Some typical values of the bandgap are 2.06 eV for SmFeO₃, 1.17 eV for Cu₃O₄V, 2.61 eV for Na₃BiO₄ and 3.1 eV for Bi₂Mo₂O₉.